CeTmS₃ is a semiconductor with a bandgap of about 1.3 eV.

Lu0.5Tm0.5VO4 is characterized by a bandgap of approximately 3.66 eV.

Pd₂SnTm is a metal, with no bandgap.

The bandgap in TmTe amounts to 0.3 eV.